Zn₂NBr is known to have a forbidden gap of approximately 3.28 eV.

Another example is Cs2SnCl2.35Br3.65, with a forbidden gap of 3.4 eV.

AgBr0.75I0.25 has a forbidden gap of approximately 2.45 eV.

The forbidden gap in RbPb₂Br₅ amounts to 3.51 eV.